Forbidden gap
- La₃Pd₅Si: 0 eV
- RbLaTa₂O₇: 3.88 eV
- La₂Sb: 0 eV
- LaCuOTe: 2.31 eV
- La₂NiGe₃: 0 eV
- LaCl₃: 7.0 eV
- LaSb₂: 0 eV
- Ir₃La: 0 eV
- LaOs₄Sb₁₂: 0 eV
- LaO: 0 eV